Experimental results

Q: What unit cell has been measured for GdFeSb3 (Pbcm, 298 K)?
A: a = 12.47 Å, b = 6.13 Å, c = 12.06 Å, 23.1 Å³ per atom.

Q: What unit cell has been measured for Zr0.85Hf0.15NiSn (F-43m)?
A: a = 6.11 Å.

Task: give the experimental result for FeGeO3 (C2/c).
Answer: unit cell 11.4 Å³ per atom

Task: give the experimental result for Ag2O3 (Fdd2).
Answer: unit cell a = 10.49 Å, b = 12.87 Å, c = 3.66 Å, 12.4 Å³ per atom